$E_g$(Pb2V3Se5O18) = 3.14 eV. It takes 2.78 eV to lift an electron across the forbidden gap of Cd2BiVO6.